Band gap
- Nb2Se3: 0 eV
- Gd1.05Sc0.95Se3: 1.2 eV
- Tl4SnSe4: 1.5 eV
- SnS0.8Se1.2: 1.53 eV